What is the gap of Hf5Ge3? It has none, as it is a metal. What is the gap of HfRh? It has none, as it is a metal. Ba2Hf0.96Zr1.04S6 possesses a gap of approximately 1.92 eV. For Ta0.5Hf0.5N0.5O1.5, Eg = 2.27 eV. For HfS0.8Se1.2, the gap is 1.54 eV. It takes around 1.02 eV to lift an electron across the gap of HfSe3.